For Ga0.6In0.4Sb, the band gap is around 0.4 eV. Li2In2SiS6 (E_g = 3.61 eV) is a wide-gap material. What is the band gap of PbIn6Te10? It is 1.08 eV. How wide is the band gap in In6S7? It's around 0.64 eV.